{"formula": "Pr3Si6N11 (P4bm)", "source": "experimental", "unit cell": "a = 10.099 Å, c = 4.843 Å, 12.35 Å³ per atom"}
{"formula": "PdSn4 (Ccce, 298 K)", "source": "experimental", "unit cell": "a = 6.441 Å"}
{"formula": "C4H6N4O3S2 (P-1)", "source": "experimental", "unit cell": "a = 5.318 Å, b = 9.065 Å, c = 9.43 Å"}
{"formula": "CaGe (Cmcm, 200 K)", "source": "experimental", "unit cell": "a = 4.57 Å, b = 10.832 Å, c = 3.998 Å"}